InTe has a forbidden gap of around 0.22 eV. In3Ir is metallic, so its forbidden gap is 0 eV. What is the forbidden gap of AgInGeSe4? It is 1.58 eV. In2FeS4 is characterized by a forbidden gap of approximately 1.38 eV.